For Mg₂PN₃, the band gap is about 5.0 eV. LaMg has a band gap of 0 eV. It is a metal. The valence and conduction bands of Mg₃Sb₂ are separated by around 0.82 eV. What is the band gap of Mg₂NiH₄? It is 1.68 eV. $E_g$(MgEr₂S₄) = 2.38 eV. The band gap of MgPtSi is 0 eV, as it is metallic. MgSe is characterized by a band gap of approximately 4.05 eV. Mg₂Si has a band gap of 0.78 eV. Sr₂MgMoO₆ is a semiconductor whose band gap is 2.7 eV. For Hg₂Mg, the band gap is zero.